The accepted value for the band gap of Rb3Na(MoO4)2 is approximately 4.84 eV. RbPbPSe4 possesses a band gap of 2.07 eV.